It takes 0.99 eV to lift an electron across the gap of CuInS0.4Se1.6. For CuIr2S4, Eg = 0.15 eV. What is the gap of copper ditelluride? It has none, as it is a metal. CuNb3O8 and cupric selenite (CuSeO3) have gaps of 1.3 and 3.9 eV, respectively. Cu3AsSe4 (I-42m) exhibits a gap of 0.88 eV.